Ho₃GaS₆ is characterized by an energy gap of approximately 3.03 eV. Ga₂O₃ (β) is known to have an energy gap of around 4.85 eV. BaGa₂GeS₆ is a wide-gap material. Its energy gap is about 3.26 eV. Ga0.2In0.8Sb is known to have an energy gap of 0.23 eV.